The accepted value for the band gap of lithium zinc thiophosphate is 3.38 eV. Li2MnO3 is a semiconductor with a band gap of 2.17 eV. For lithium tungstate (Li2WO4), the band gap is about 4.1 eV. Take the band gap of lithium manganese oxide (LiMn2O4) to be around 1.2 eV.